| Compound | E_g (eV) |
|---|---|
| NaTaO₃ | 4.0 |
| V₂O₃ | 0.6 |
| CuCo₂O₄ | 1.38 |
| PbCrO₄ | 2.3 |
| LiNb0.94Ta0.06O3 | 3.87 |
| Ca₄Bi₆O₁₃ | 2.82 |